Lanthanum sesquioxide is known to have a bandgap of around 6.0 eV.

What is the bandgap of Ba₈Al₂IrO₁₄? It is around 0.7 eV.

With a bandgap of approximately 1.9 eV, Zn₂Mo₃O₈ is a semiconductor.

Ge(SeO₃)₂ possesses a bandgap of approximately 5.27 eV.

For LiH₃(SeO₃)₂, the bandgap is approximately 4.9 eV.

Take the bandgap of Rb1.54Cu0.77Ti7.23O16 to be about 2.35 eV.

YZnAsO and CsNdNb₂O₇ have bandgaps of 1.9 and 3.64 eV, respectively.

What is the bandgap of KTiNbO₅? It is about 3.6 eV.

Lead hexaferrite is a semiconductor with a bandgap of approximately 2.3 eV.